Table 4. Band gap of some solids
Material	Eg (eV)
PbSb	0
Pb₇S₂Br₁₀	2.0
CsPb2Cl3.57Br1.43	4.1
Pb₂Pd	0
PbIn₆Te₁₀	1.08
Zn₃Pb₃TeP₂O₁₄	4.9